| compound | value [1e-4 1/K], experimental |
|---|---|
| NaCl (Fm-3m, 300 K): Volume thermal expansion coefficient of NaCl at 300 K under a hydrostatic pressure of 8 kbar (down from 1.1752e-4 1/K at zero pressure) | 0.98997 |